Ba3Sc0.5In1.5O5Cu2S2 has a 2.09 eV band gap.

CuInTe₂'s band gap is around 0.95 eV.

HgGaInS₄ possesses a band gap of 2.41 eV.

The band gap of LaRhIn₅ is 0 eV, as it is metallic.

Cd(InTe₂)₂'s band gap is 1.15 eV.

Consider La₄InSbS₉, which has a band gap of 2.07 eV.

InMo₆Se₈ has no band gap: it is a metal.

How wide is the band gap in Zn₂In₂O₅? It's approximately 2.9 eV.

In0.7Ga0.3As has a 0.58 eV band gap.

The accepted value for the band gap of LiBa₂InS₄ is about 3.05 eV.